The band gap of Nb₂SnC is 0 eV, as it is metallic.

MoVC is metallic, so its band gap is 0 eV.

What is the band gap of Cr₃C₂? It has none, as it is a metal.

Th₂C₃ is metallic, so its band gap is 0 eV.

For B4.3C, the band gap is approximately 2.09 eV.

For CaC₆, the band gap is zero.

ScC is a metallic conductor, and has no band gap.

Y₂C₂Br₂ has a band gap of 0 eV. It is a metal.

ThC is a metallic conductor, and has no band gap.

The band gap of Cr₂₃C₆ is 0 eV, as it is metallic.